What is the band gap of silicon arsenide (SiAs)? It is around 1.45 eV.

OsAsS exhibits a band gap of approximately 1.3 eV.